composition & method & value [× 10⁻² per GPa] \\
\hline
GaN (P63mc): change of the refractive index below the band gap per GPa of hydrostatic pressure, dn/dP (negative: the index falls) & experiment & -0.7 \\